GeIrTi has no bandgap: it is a metal.

BaCdGeSe4 has a bandgap of 1.77 eV.

What is the bandgap of UCoGe? It has none, as it is a metal.

The bandgap of SrHgGeSe4 is about 2.42 eV.

The accepted value for the bandgap of Ag2GeS3 is about 1.98 eV.

Li2BaGeS4 is a wide-gap material whose bandgap is 3.66 eV.